HoB6 is metallic, so its band gap is 0 eV. The band gap of La2CaB10O19 is about 8.3 eV. TiB2 is a metallic conductor, and has no band gap. The band gap of NbB2 is 0 eV, as it is metallic.